Na₂ZnGe₂S₆ has a 3.25 eV band gap.

What is the band gap of NaGe₃P₃? It is around 2.06 eV.

GePb₄Se₅ is known to have a band gap of 0.35 eV.

The conduction band of RbBiGeS₄ lies approximately 2.23 eV above its valence band.

The conduction band of La₄Ge₃S₆O₆ lies 3.67 eV above its valence band.

It takes around 1.92 eV to lift an electron across the band gap of RbTaGeS₅.

Take the band gap of Tl₂Ge₂S₅ to be 2.6 eV.

E_g(RuSi0.5Ge0.5) = 0.2 eV.

Li₄CdGe₂S₇ has a 3.6 eV band gap.

E_g(Pb0.97Ge0.03Se) = 0.25 eV.